Some typical values of the bandgap are 1.66 eV for Cd0.95Mn0.05Te and 0 eV for Mn2Ga.